Take the band gap of Cu2BaSiSe4 to be around 2.62 eV.

BaCd2P2 is characterized by a band gap of 1.46 eV.

Take the band gap of Ba2ZrTiO6 to be approximately 3.3 eV.

Ba2ZnS3 has a band gap of around 3.18 eV.

The accepted value for the band gap of BaYSi4N7 is 4.9 eV.

BaGa2Sb2 possesses a band gap of 0.35 eV.

For Ba3Zr2S7, the band gap is about 1.28 eV.

BaAu2S2 has a wider band gap (2.49 eV) than BaFe2Se3 (0.25 eV).

Another example is BaGa2SnSe6, with a band gap of 1.95 eV.